UCu2Ge2 is a metal, with no band gap.

U2Pd2In has a band gap of 0 eV. It is a metal.

UPt is metallic, so its band gap is 0 eV.

UFe2Si2 is a metal, with no band gap.

Ni2SnU2 is metallic, so its band gap is 0 eV.

MnU6 is metallic, so its band gap is 0 eV.

It takes around 2.3 eV to lift an electron across the band gap of uranium(VI) oxide (UO3).

U6Ni is a metal, with no band gap.

UPt2Sn is a metallic conductor, and has no band gap.

UIr3 has a band gap of 0 eV. It is a metal.